RbPb2Br4I
Band gap: 2.94 eV

PbBi2Se4
Band gap: 0.32 eV

PbSbO2I
Band gap: 2.48 eV

Zn3Pb3TeP2O14
Band gap: 4.9 eV